Laboratory data

Researchers measured Dy(HO)3 (P63/m, along c) and found that its saturation moment per atom is 1.371 μB.

When PrCo9Si4 (I4/mcm, tetragonal derivative of NaZn13 type, 1.8 K) is measured, the saturation moment per atom is 0.2357 μB.

When Fe1.4Co1.6Si (Fm-3m, 1.8 K) is measured, the saturation moment per atom is 1.438 μB.

Researchers measured UGa2 (P6/mmm, 4.2 K) and found that its saturation moment per atom is 1.023 μB.